Reported measurements

formula & method & value [A^3] \\
\hline
Sn(PbO2)2 (P42/mbc): Unit-cell volume (4 formula units) of Pb2SnO4 at 2.0 GPa, down from 481.30 A^3 at ambient pressure; at 2.0 GPa the cell is orthorhombically distorted (Pbam) & experiment & 459.55 \\
Ba2BiSbO6 (R-3, powder, 295 K): Volume of the primitive R-3 cell (one formula unit, 10 atoms) at 295 K with half of the Ba replaced by Sr (BaSrBiSbO6); it shrinks from 156.14 A^3 in undoped Ba2BiSbO6 at room temperature & experiment & 151.43 \\
KBe2BO3F2 (R32, powder, 295 K): Volume of the hexagonal cell (six formula units) of the R-3c polymorph of KBe2BO3F2, at ambient pressure and room temperature; the R32 phase measured in the same work has 316.0 A^3 for three formula units & experiment & 630.6 \\
TiO2 (Pnma): Unit-cell volume (four formula units) of cotunnite-type TiO2 compressed to 42 GPa; the value at that pressure, not a change & experiment & 89.94 \\
LaGaO3 (R-3c): Volume of one GaO6 octahedron in R-3c LaGaO3 at a hydrostatic pressure of 8.127 GPa (down from 10.066 A^3 at 2.356 GPa) & experiment & 9.782 \\
PtO2 (P42/mnm): Unit-cell volume (two formula units) of PtO2 in the orthorhombic CaCl2-type phase (beta-PtO2, Pnnm), the distorted form of rutile (absolute value) & experiment & 63.83 \\
FeCo2Ge (Fm-3m, polycrystal): Cubic unit-cell volume of Co2Fe(Ge1-xSix) with all Ge replaced by Si (x = 1); it falls with Si content from 185.2 A^3 at x = 0 & experiment & 178.5 \\
LiCl (Fm-3m, film, 223 K): Unit-cell volume (two formula units) of metastable wurtzite-type LiCl at -50 °C; the rocksalt cell (four formula units) in the same film is 129.78 Å^3, so wurtzite has the larger volume per formula unit & experiment & 78.65 \\
P (R-3m, 298 K): Volume of the two-atom rhombohedral cell of A7 phosphorus under 9.72 GPa of hydrostatic pressure at 298 K (down from 29.209 A^3 at 6.05 GPa) & experiment & 27.918 \\
GaAgS2 (I-42d, 298 K): Cell volume (4 formula units) of AgGaS2 in the monoclinic Cc phase at 5.6 GPa (a = 8.065, b = 8.039, c = 6.226 A, beta = 128.50 degrees), against 342.47 A^3 for the I-42d phase at ambient pressure; the decrease includes the compression to 5.6 GPa & experiment & 315.9 \\
In2Se3 (R3m, powder, 295 K): Volume of the hexagonal unit cell (3 formula units) of R3m α-In2Se3 under 0.5 GPa of hydrostatic pressure at room temperature; the fitted zero-pressure volume is 403.8 A^3 & experiment & 399 \\
RbAlF4 (P4/mbm, powder): Cell volume (one formula unit) of the untilted P4/mmm phase of RbAlF4, stable above 553 K & experiment & 84.4 \\